Table 3. Band gap of some solids
Material	Eg (eV)
Ca₂P₂O₇	8.3
Ag₂GeO₃	1.8
KLaTiO₄	4.09
CaO	7.0
Ti0.96Cu0.04O2	3.06
Ba₂PbO₄	1.7